ZnCd2Se3
Energy gap: 1.99 eV

Na6ZnS4
Energy gap: 3.47 eV

CsDyZnS3
Energy gap: 3.84 eV

ZnIn2Se4
Energy gap: 1.82 eV

SmZnAsO
Energy gap: 1.9 eV

ZnSc2Se4
Energy gap: 1.35 eV

ZnSe0.5Te0.5
Energy gap: 2.3 eV

Zn2In2S5
Energy gap: 2.62 eV

ZnCe6Si2S14
Energy gap: 1.8 eV

Ag0.5In0.5ZnS2
Energy gap: 1.95 eV